The bandgap in BaBiBS4 amounts to 2.34 eV.

BaTeO3 (P21/m) is known to have a bandgap of approximately 3.7 eV.

K2BaSnS4 (Eg = 3.09 eV) is a wide-gap material.

Ba3In2O5Cu2S1.5Se0.5 is a semiconductor whose bandgap is 1.65 eV.